The forbidden gap is 2.1 eV for YbFeO3 and 0 eV for TaFe2.